{"formula": "ZnS (F-43m, powder): Approximate solubility limit of O substituting for S in zinc-blende ZnS, under Zn excess, at the sphalerite-wurtzite transition temperature (about 1020-1040 degC)", "source": "measured", "value [mol% O]": 1.3}